CuCo2O4 (E_g = 1.38 eV) is a semiconductor.

The band gap in Cs4CuSb2Cl12 amounts to around 1.0 eV.

Cu6Sn5 is a metallic conductor, and has no band gap.

It takes around 2.31 eV to lift an electron across the band gap of LaCuOTe.

The conduction band of Ti0.99Cu0.01O2 lies approximately 3.08 eV above its valence band.

How wide is the band gap in La5Cu6O4S7? It's about 2.0 eV.